Laboratory data

| composition | unit cell, experimental |
|---|---|
| BaNiF4 (Cmc21, 296 K) | a = 4.159 Å, b = 14.492 Å, c = 5.808 Å, 14.59 Å³ per atom |
| Na3AlF6 (P21/c, powder, monoclinic alpha phase, P21/n setting, 5 K) | a = 5.392 Å, b = 5.601 Å, c = 7.756 Å |
| Sr2Bi2O5 (Pnma, powder) | b = 6.171 Å |
| KErSe2 (R-3m, powder, 300 K) | c = 22.766 Å |